CsCdBr3 possesses a band gap of 4.1 eV.

With a band gap of approximately 6.16 eV, Cs2NaY0.997Ce0.003Br6 is an insulator.